Energy gap
- Re₂B: 0 eV
- Cd₂Re₂O₇: 0 eV
- ReBe₂₂: 0 eV
- Re₂Zr: 0 eV
- Re₆Se₈Cl₂: 1.58 eV
- Re₂₄Sc₅: 0 eV
- ReSi1.75: 0.15 eV
- Bi₃Re₃O₁₁: 0 eV
- rhenium: 0 eV
- Nb₃Rh: 0 eV